NaInS₂
Band-gap energy: 2.3 eV

Na0.3K0.7Ag2PS4
Band-gap energy: 2.89 eV